[lab-measured] Cu2O (Pn-3m, film): Approximate shift to lower angle of the Cu2O (111) and (200) diffraction peaks (Cu K-alpha, near 36.6 and 42.6 degrees) with 2.3e21 N atoms per cm3, relative to an undoped film; positive means lower angle, that is, lattice expansion: value = 0.4 degrees 2theta